Another example is chromium(III) iodide (CrI₃), with an energy gap of approximately 1.2 eV. K₂Cr₃As₃ is a metal, with no energy gap. For chromium aluminium carbide, the energy gap is zero. La₂CrO₆ exhibits an energy gap of 2.39 eV. Take the energy gap of chromium(III) oxide (Cr₂O₃) to be 3.4 eV. The energy gap of heptachromium tricarbide is 0 eV, as it is metallic. Strontium chromate(VI) is known to have an energy gap of around 2.44 eV. Cr₂Ge₂Te₆ is a semiconductor whose energy gap is approximately 0.6 eV. Chromium tribromide (CrBr₃) is known to have an energy gap of around 1.48 eV. It takes around 0.35 eV to lift an electron across the energy gap of chromium disilicide.